Lutetium(III) phosphate is an insulator with a bandgap of 8.27 eV.

Lutetium sulfide (E_g = 3.18 eV) is a wide-gap material.

Lanthanum lutetium oxide possesses a bandgap of about 5.6 eV.

LuRhO3 is a semiconductor whose bandgap is about 2.2 eV.

For Lu(FeGe)2, the bandgap is zero.

Lu2SO2 (E_g = 4.48 eV) is a wide-gap material.

Lutetium sesquicarbide (Lu2C3) has a bandgap of 0 eV. It is a metal.

The bandgap of LuCo2 is 0 eV, as it is metallic.

How wide is the bandgap in lutetium nitride? It's about 1.6 eV.

Lutetium vanadate is a wide-gap material. Its bandgap is 3.8 eV.